The band gap of CsYSiS4 (3.8 eV) is narrower than that of BaYSi4N7 (4.9 eV). For Cu2SrSiS4, E_g = 3.04 eV. UIrSi3 is a metal, with no band gap.